formula & method & plasma energy [eV] \\
\hline
LaAgSb2 (P4/nmm, in the basal plane, 295 K) & experiment & 5 \\